The gap is 3.9 eV for Ag₂Ta₄O₁₁, 4.3 eV for Te₂P₂O₉, 1.69 eV for silver metaperiodate and 4.5 eV for CALGO.